Reported measurements

compound	value (experimental) [1e-4 1/GPa]
KBe2BO3F2 (R-3c, powder, 295 K): Mean linear compression coefficient of the a axis, -(da/a0)/dP, under hydrostatic (not uniaxial) pressure from ambient to 3 GPa; positive means a shrinks. Average of the R-3c and R32 forms, which agree within error	5.2